Bandgap
- BaPt2Sb2: 0 eV
- BaPtP: 0 eV